In1.2Ga0.8HgSe4
Band gap: 1.79 eV

Ti3GaO
Band gap: 0 eV

GaP
Band gap: 2.26 eV

BaGa2SiS6
Band gap: 3.75 eV

PtGa2
Band gap: 0 eV

GaMo3
Band gap: 0 eV